| Material | E_g (eV) |
|---|---|
| Y₂NiMnO₆ | 1.68 |
| NiMoO₄ (C2/m) | 2.2 |
| TmNiSb | 0.26 |
| NiCl₂ | 4.7 |
| Cu₂NiSnSe₄ | 1.1 |
| Np | 0 |